Values from experiment

ZnCl2 (P42/nmc) | experimental | unit cell a = 3.7 Å, c = 10.67 Å
C4H5Br (C2/c, 298 K) | experimental | unit cell 11.16 Å³ per atom
Al2Ru (Fddd) | experimental | unit cell c = 8.78 Å
ThB4 (P4/mbm) | experimental | unit cell a = 7.256 Å, c = 4.113 Å, 10.83 Å³ per atom
MgW (P2/c) | experimental | unit cell 32.58 Å³ per atom
NaP2H12C3NO8 (P-1, 120 K) | experimental | unit cell 8.98 Å³ per atom
CsB9H14 (P-1) | experimental | unit cell 10.08 Å³ per atom
NaC6O3N3H4S (P21/c, 193 K) | experimental | unit cell 12.19 Å³ per atom
Na2Ge2Se5 (Pna21, 293 K) | experimental | unit cell a = 14.095 Å, b = 6.167 Å, c = 10.991 Å, 26.54 Å³ per atom
CuH4C3N2Cl3 (P-1, 293 K) | experimental | unit cell 13.16 Å³ per atom
FeZn13 (C2/m) | experimental | unit cell a = 13.424 Å, b = 7.608 Å, c = 5.061 Å
CaRh2Si2 (I4/mmm, powder) | experimental | unit cell c = 9.984 Å
C10H5F5Fe (P21/m, 100 K) | experimental | unit cell 10.81 Å³ per atom
H13C5N3O2 (Pbcm, 100 K) | experimental | unit cell a = 4.585 Å, b = 19.131 Å, c = 8.905 Å, 8.49 Å³ per atom
C (Fd-3m, 303 K) | experimental | unit cell a = 3.567 Å, 5.67 Å³ per atom
LiBiO2 (Ibam) | experimental | unit cell a = 5.189 Å, b = 17.978 Å, c = 4.978 Å, 14.51 Å³ per atom
Sr0.9955Pr0.003Ti0.3Zr0.7O3 (Pnma) | experimental | unit cell a = 5.697 Å, b = 8.055 Å
C4H7O2N3 (P21/c, 90 K) | experimental | unit cell 8.76 Å³ per atom
CaB3H7O9 (P-1) | experimental | unit cell 8.74 Å³ per atom
Mg2SiO4 (Pnma, 296 K) | experimental | unit cell b = 5.981 Å
CHN2 (P21/c, 93 K) | experimental | unit cell 10.39 Å³ per atom
C4H7O3S (P-1, 120 K) | experimental | unit cell 9.25 Å³ per atom
PH3O4 (P212121, 295 K) | experimental | unit cell a = 4.534 Å, b = 8.273 Å, c = 13.987 Å, 8.20 Å³ per atom
H10C4NCl (Pnma, 200 K) | experimental | unit cell a = 7.443 Å, b = 9.41 Å, c = 8.902 Å, 9.74 Å³ per atom
C8H6F3NO (P-1, 150 K) | experimental | unit cell 10.30 Å³ per atom
YbH2ClO2 (P21/m, 141 K) | experimental | unit cell 11.44 Å³ per atom
C5H11Cl3GaSe (P-1, 120 K) | experimental | unit cell 12.73 Å³ per atom
TaTe2Br6 (P-1) | experimental | unit cell 32.77 Å³ per atom
Mn0.95Li0.05Te (P63/mmc, 4 K) | experimental | unit cell a = 4.108 Å, c = 6.657 Å
TmBi2IO4 (P4/mmm) | experimental | unit cell a = 3.883 Å, c = 9.554 Å, 18.01 Å³ per atom
MnInNi2 (Fm-3m) | experimental | unit cell a = 6.068 Å
Al8C3N4 (R3m) | experimental | unit cell a = 3.211 Å, c = 55.08 Å, 10.93 Å³ per atom